{"formula": "TiRu0.6Ni0.4 (Pm-3m)", "source": "lab-measured", "Vickers hardness [GPa]": 10}
{"formula": "Si2N2O (Cmc21, polycrystal, 100% dense, load 10 N)", "source": "lab-measured", "Vickers hardness [GPa]": 15}
{"formula": "VC (Fm-3m)", "source": "lab-measured", "Vickers hardness [GPa]": 27}
{"formula": "Pd (Fm-3m)", "source": "lab-measured", "Vickers hardness [GPa]": 0.45}
{"formula": "ZrN (Fm-3m, polycrystal, 98.8% dense, load 19.6 N)", "source": "lab-measured", "Vickers hardness [GPa]": 15}
{"formula": "MnGeTe2 (Fm-3m)", "source": "lab-measured", "Vickers hardness [GPa]": 1.8}
{"formula": "Au (Fm-3m)", "source": "lab-measured", "Vickers hardness [GPa]": 0.24}
{"formula": "WB2 (P63/mmc)", "source": "lab-measured", "Vickers hardness [GPa]": 22}
{"formula": "ZrRe2 (P63/mmc)", "source": "lab-measured", "Vickers hardness [GPa]": 12}
{"formula": "La2SO2 (P-3m1, polycrystal)", "source": "lab-measured", "Vickers hardness [GPa]": 5.4}
{"formula": "Ag2.04Hg1.01As0.01S1.94 (P21/c, load 0.196 N)", "source": "lab-measured", "Vickers hardness [GPa]": 1.2}
{"formula": "Re2C (P63/mmc)", "source": "lab-measured", "Vickers hardness [GPa]": 18}